It takes 2.8 eV to lift an electron across the band gap of ZnCd₃O₄. For Al₂CdSe₄, $E_g$ = 2.95 eV. For CdTe, the band gap is 1.48 eV. Cd0.45Mg0.55Se is a semiconductor. Its band gap is 2.82 eV.